UAsSe has no band gap: it is a metal.

Take the band gap of BaMn₂As₂ to be about 0.86 eV.